Ce2Ge5Rh3 is a metallic conductor, and has no band gap. For CsBiGeS4, E_g = 2.28 eV. For TaGeSi, the band gap is zero. Cu2ZnSn0.3Ge0.7S4 is characterized by a band gap of approximately 1.98 eV. With a band gap of approximately 1.45 eV, Sr0.25Pb1.75GeSe4 is a semiconductor. E_g(BeGeN2) = 4.9 eV.